Measurements on Cu2ZnSn0.5Ge0.5S4 (I-4, spectroscopic ellipsometry at room temperature) yield a band gap of 1.9 eV.
Measurements on BaTaNO2 (Pm-3m, diffuse reflectance) yield a band gap of 1.87 eV.
By experiment, one obtains for LuMnO3 (P63cm, onset of optical conductivity) a band gap of 1.1 eV.
Measurements on CuGa0.27In0.73Se2 (I-42d, absorption edge from reflectance and transmittance) yield a band gap of 1.18 eV.
By experiment, one obtains for EuTe (Fm-3m, optical absorption edge (4f to 5d), 1.8 K) a band gap of 2.25 eV.
Measurements on Sr2MnGe2S6O (P-421m, optical) yield a band gap of 3.51 eV.
Measurements on P (Cmce, monolayer, puckered black phosphorus monolayer) yield a band gap of 2.2 eV.
Measurements on TlBiP2Se6 (P21/c, powder, diffuse reflectance, 295 K) yield a band gap of 1.23 eV.
Measurements on C14H10 (P21/c, lower end of the quoted range of measured gaps) yield a band gap of 3.9 eV.
By experiment, one obtains for C22F14 (P21/c, film, 10 nm, transport gap from low-energy inverse photoemission onset and published UPS onset) a band gap of 2.5 eV.
Measurements on As0.19P0.81 (Cmce, orthorhombic black phosphorus type, diffuse reflectance infrared spectroscopy) yield a band gap of 0.2 eV.
Measurements on MgGa2Se4 (R-3m, optical absorption, 290 K) yield a band gap of 2.2 eV.
Measurements on Sn3N4 (Fd-3m, powder, soft X-ray absorption and emission spectroscopy) yield a band gap of 1.6 eV.
By experiment, one obtains for Ag2CrO4 (Pnma, powder, orthorhombic, UV-vis diffuse reflectance) a band gap of 1.82 eV.
Measurements on Ga0.71In0.29As0.76Sb0.24 (F-43m, 300 K) yield a band gap of 0.74 eV.
Measurements on Sb2PbO6 (P-31m, powder, UV-vis diffuse reflectance) yield a band gap of 3.54 eV.
Measurements on BaZrO3 (Pm-3m, powder, diffuse reflectance) yield a band gap of 5.02 eV.
Measurements on Pb0.86Sn0.14Se (Fm-3m, magneto-optical Landau level spectroscopy, 4.2 K) yield a band gap of 0.03 eV.
Measurements on PtSe2 (P-3m1, few layer, 3 layers, 1T trilayer, scanning tunneling spectroscopy, 20 K) yield a band gap of 0.0 eV.
By experiment, one obtains for GaAs0.858Bi0.142 (F-43m, film, optical absorption edge, 300 K) a band gap of 0.66 eV.
By experiment, one obtains for Bi2Se2.64S0.36 (R-3m, film, Tauc plot of Kubelka-Munk reflectance) a band gap of 0.38 eV.
By experiment, one obtains for ZnTe (F-43m, film, photoluminescence, 4.5 K) a band gap of 2.4 eV.
Measurements on Tl0.8In0.8Sn0.2Se2 (I4/mcm, photoconductivity maximum, 300 K) yield a band gap of 1.79 eV.
Measurements on PbS (Fm-3m, optical transmission) yield a band gap of 0.37 eV.
By experiment, one obtains for InAs0.30Sb0.70 (F-43m, zinc blende, FTIR transmission, 300 K) a band gap of 0.12 eV.
By experiment, one obtains for Ni3TeO6 (R3, optical transmittance) a band gap of 2.6 eV.
By experiment, one obtains for Zn0.95Co0.05O (P63mc, doped, wurtzite, UV-vis diffuse reflectance) a band gap of 3.52 eV.
Measurements on InSe (R3m, nanostructure, 4 layers, Photoluminescence, 300 K) yield a band gap of 1.55 eV.
Measurements on ZnO (P63mc, film, optical absorption edge) yield a band gap of 3.12 eV.
By experiment, one obtains for Ba3Sc2Cu2S2O5 (I4/mmm, powder, diffuse reflectance) a band gap of 3.24 eV.
By experiment, one obtains for SrIr4In2Ge4 (I-42m, optical) a band gap of 0.25 eV.
By experiment, one obtains for BiOCl (P4/nmm, powder, diffuse reflectance) a band gap of 3.23 eV.